Bandgap
- Bi2InNbO7: 2.7 eV
- Hg3Bi2S2Cl8: 3.26 eV
- Cs3(Sb0.43Bi0.57)2Br9: 2.11 eV
- Sr3.00N0.97O0.050Bi1.060: 0.89 eV